- ZrCoSb (F-43m): longitudinal speed of sound (experimental) 5.623 km/s